Laboratory data

Measurements on Cs2NaGdBr6 (Fm-3m, powder) yield a unit cell of a = 11.348 Å.
By experiment, one obtains for K2MgF4 (I4/mmm, powder, 298 K) a unit cell of a = 3.973 Å, c = 13.172 Å.